formula, source, value [A]
"KTaO3 (Pm-3m, film, 9.3 nm): Out-of-plane lattice constant at room temperature of an MBE-grown KTaO3 (001) film under 2.1% compressive biaxial in-plane strain, expanded from the unstrained 3.988 A", measured, 4.063
"YTaO4 (P2/c, powder, I2 setting): Room-temperature lattice constant a of the fergusonite M phase of YTaO4 (C2/c type) in the body-centred I2 setting, not the standard C setting; up from a = 5.2952 A in the M' phase (P2/c, in its P2/a setting)", measured, 5.3256